Laboratory data

composition	NMR shielding span (experimental) [ppm]
CaTiO3 (Pnma, by solid-state NMR, on a powder, for Ca)	53